Ba3Sc2Cu2Se2O5 is a wide-gap material with a band gap of 3.09 eV.

SrGeOSe2 has a band gap of approximately 3.16 eV.

With a band gap of about 1.46 eV, Gd4O4Se3 is a semiconductor.

Eg(Tl2SnHgSe4) = 1.26 eV.

The band gap in CsCu5Se3 amounts to 1.4 eV.

What is the band gap of Cu2ZnSiSe4? It is 2.2 eV.

What is the band gap of ErMo6Se8? It has none, as it is a metal.

The valence and conduction bands of Cs2HgSn3Se8 are separated by about 1.96 eV.

For Sn2P2Se6, Eg = 1.73 eV.

The valence and conduction bands of SnS1.62Se0.38 are separated by 1.79 eV.